Ba2ZnMoO6 (Fm-3m, powder) was studied experimentally, and its highest zone-centre phonon equals 785 cm⁻¹.
LiBr0.79Cl0.21 (Fm-3m, film, 295 K) was studied experimentally, and its highest zone-centre phonon equals 174 cm⁻¹.